La2NiO4 has a band gap of 4.0 eV.

The accepted value for the band gap of Li0.016Ni0.984O is 3.85 eV.